With a forbidden gap of 2.56 eV, Rb₂Sn₄S₉ is a semiconductor.

LaS0.108Se0.892F is known to have a forbidden gap of approximately 2.23 eV.